Pd2ZrIn is metallic, so its forbidden gap is 0 eV.

The accepted value for the forbidden gap of GdPdBi is 0.08 eV.

LaPd2B2C is metallic, so its forbidden gap is 0 eV.

For PdAuScAl, the forbidden gap is zero.

The forbidden gap of Pd3B is 0 eV, as it is metallic.

PdP2 exhibits a forbidden gap of 0.65 eV.